The band gap of Ti0.95Zr0.05O2 (2.81 eV) is narrower than that of Lu2O3 (5.5 eV). CaLa4Ti4O15's band gap is 3.79 eV. Sr(RuO3)2 (Eg = 0.4 eV) is a narrow-gap material. RbSc(SeO3)2 is a wide-gap material. Its band gap is around 4.9 eV. How wide is the band gap in BaIn2O4? It's about 2.8 eV.